Take the band gap of AgBiO₃ to be around 0.87 eV.

With a band gap of about 2.8 eV, WO₂Cl₂ is a semiconductor.

It takes approximately 2.06 eV to lift an electron across the band gap of LuFeO₃.

BiCuSO is a semiconductor with a band gap of 1.07 eV.

KLaTiO₄'s band gap is around 4.09 eV.

The band gap of La₂Mn₂Se₂O₃ (1.38 eV) is narrower than that of Sb₄Cl₂O₅ (3.4 eV).

It takes 3.92 eV to lift an electron across the band gap of Mg0.27Zn0.73O.

CuRhO₂ is a semiconductor with a band gap of about 1.9 eV.

Cd₂GeO₄ has a 3.15 eV band gap.